GdMo6Se8
Band gap: 0 eV

Mo3Ru
Band gap: 0 eV

MoGe2
Band gap: 0 eV

Bi2Mo0.94W0.06O6
Band gap: 2.56 eV